The accepted value for the energy gap of CsCdBr3 is approximately 4.1 eV. The energy gap of Rb2CuCl2Br2 (1.88 eV) is narrower than that of CsPbBr1.5Cl1.5 (2.72 eV). NaBrO3 is characterized by an energy gap of about 4.85 eV.